Consider Cd0.97Be0.03Te, which has a gap of 1.61 eV. The conduction band of SrCdSiS₄ lies about 3.61 eV above its valence band. The gap of CdYb₂S₄ is 2.5 eV. Cd₄HgTe₅ exhibits a gap of about 1.05 eV. Cd0.2595Hg0.7405Te is a narrow-gap material. Its gap is about 0.16 eV. The gap of Ca6As1.01Sb0.99N2 is 1.5 eV.